HfCl4 (P2/c, under its own vapour pressure) by measurement -> melting point 705 K
Mg2Au (Pnma) by measurement -> melting point 1060 K
C6H11F6N2Sb (P21/c) by measurement -> melting point 283 K
CuCl (P63mc) by measurement -> melting point 696 K